Ca (Fm-3m, 298.15 K) was studied experimentally, and its standard entropy equals 42.54 J/(mol K).

NiO (Fm-3m, 298.15 K) was studied experimentally, and its standard entropy equals 38 J/(mol K).